Band-gap energy
- Cs2PtBr6: 1.88 eV
- BiSBr: 1.88 eV
- CdBr2: 4.5 eV
- CuAlBr2Cl2: 4.39 eV
- CsSn0.28Ge0.72Br3: 2.3 eV
- Hg3Se2Br2: 2.22 eV